MnP has no energy gap: it is a metal.

How wide is the energy gap in HoMnO3? It's 1.35 eV.

MnAs has no energy gap: it is a metal.

Zn0.88Mn0.12Te has an energy gap of approximately 2.32 eV.